| Crystal | Gap (eV) |
|---|---|
| Ba3Lu4O9 | 5.64 |
| Ir3Lu | 0 |
| lutetium nickel borocarbide (LuNi2B2C) | 0 |
| lutetium iodide (LuI3) | 4.2 |